Values from experiment

formula, source, unit cell
LuGa3 (Pm-3m), measured, "a = 4.169 Å, 18.11 Å³ per atom"
"Zr2Co0.248Ni0.752 (I4/mcm, 303 K)", measured, "a = 6.469 Å, c = 5.288 Å"